Take the band gap of cadmium tellurite (CdTeO₃) to be about 3.9 eV.

Mg₂YVO₆ is a semiconductor with a band gap of about 2.9 eV.

ScV0.4P0.6O4 exhibits a band gap of around 3.61 eV.

Hexavanadium tridecaoxide is known to have a band gap of about 0.12 eV.

Consider Rb1.56Ni0.78Ti7.22O16, which has a band gap of about 2.45 eV.

What is the band gap of In(PO₃)₃? It is approximately 5.6 eV.

NaCu₂O₂ is a semiconductor whose band gap is about 2.25 eV.

Magnesium ditantalate (MgTa₂O₆) possesses a band gap of about 4.28 eV.

It takes about 2.41 eV to lift an electron across the band gap of Pb₂VO₂(SeO₃)₂Cl.

Thulium orthochromite is characterized by a band gap of about 3.29 eV.